For LiMgP0.83V0.17O4, $E_g$ = 3.9 eV.

Take the gap of Sr2MgSi2O7 to be about 7.0 eV.

Mg3P2 is a semiconductor. Its gap is 1.6 eV.

MgBr2 possesses a gap of about 8.2 eV.